Cs3Bi1.2Sb0.8Br9
Band-gap energy: 2.47 eV

Cs₂TiBr₂I₄
Band-gap energy: 1.04 eV

GdBrH₂
Band-gap energy: 2.66 eV

ScBr₃
Band-gap energy: 3.5 eV

InSb₂Se₄Br
Band-gap energy: 1.35 eV

Cs₂BiAgBr₆
Band-gap energy: 2.19 eV

CsPb₂Br₅
Band-gap energy: 3.4 eV

CsCuBr₃
Band-gap energy: 1.8 eV

LaOBr
Band-gap energy: 5.35 eV

CsSnBr2.01Cl0.99
Band-gap energy: 2.1 eV